Mo4Ru2Se8
Energy gap: 1.3 eV

YB2Ru3
Energy gap: 0 eV

Ru2Sc
Energy gap: 0 eV

ruthenium monosilicide (RuSi)
Energy gap: 0.26 eV